{"formula": "HgTe (F-43m): Hydrostatic pressure derivative dc11/dP of the elastic constant c11 of zincblende HgTe; positive means it stiffens under compression", "source": "experimental", "value [GPa/GPa (dimensionless)]": 3.3}
{"formula": "HgTe (F-43m): Hydrostatic pressure derivative dc12/dP of the elastic constant c12 of zincblende HgTe; positive means it stiffens under compression", "source": "experimental", "value [GPa/GPa (dimensionless)]": 4.1}